CsCe₂CuSe₄
Band-gap energy: 1.55 eV

NaCu₅S₃
Band-gap energy: 0.49 eV

CsCuS₆
Band-gap energy: 2.2 eV

Cu₃AsS₄
Band-gap energy: 1.24 eV

CuBS₂
Band-gap energy: 3.61 eV

Cu2GeS0.6Se2.4
Band-gap energy: 1.07 eV